NdNiO₃ has a 0.2 eV band gap.

For PrNi₂B₂C, the band gap is zero.